Some typical values of the gap are 5.6 eV for In(PO3)3, 1.53 eV for copper indium disulfide, 0.88 eV for Tl2InGaTe4 and 1.4 eV for zinc indium telluride.